Table 5. Band gap of some solids
Material	E_g (eV)
PdS₂	0.7
YPdBi	0.1
BiPd₂	0
Pd₁₇Se₁₅	0
PdPS	1.4
LaPd₂B₂C	0
Pd₃B	0
Pd₂Se	0
PdAuScAl	0
PdPAs	0.45